The bandgap of cesium chloroplatinate (2.16 eV) is narrower than that of caesium auride (2.5 eV).

Another example is CsCuTeS3, with a bandgap of 2.15 eV.

The conduction band of CsPbBr1.5Cl1.5 lies 2.72 eV above its valence band.